Y2SiO5
Bandgap: 6.69 eV

DyCrO3
Bandgap: 3.28 eV

Sc2O3
Bandgap: 6.0 eV

LiNb3O8
Bandgap: 3.71 eV

DyOBr
Bandgap: 5.41 eV

SnI2(O3F)2
Bandgap: 4.08 eV

Bi2CrO6
Bandgap: 2.05 eV

Ge0.969Ga0.026Mo0.005O2
Bandgap: 4.6 eV

LiInO2
Bandgap: 4.0 eV

Sr2V2Se3O13
Bandgap: 2.96 eV